| Material | Bandgap (eV) |
|---|---|
| potassium chlorate | 8.0 |
| barium borate (BaB2O4) | 6.2 |
| V5O9 | 0.2 |
| zinc rhodate (ZnRh2O4) | 2.2 |
| LTB | 10.1 |
| InOOH | 3.7 |
| Ba2ZnCu2(SeO)2 | 2.22 |
| Ba3In2O5Cu2S1.5Se0.5 | 1.65 |
| iron(III) iodate | 2.1 |
| gadolinium oxyorthosilicate (Gd2SiO5) | 5.95 |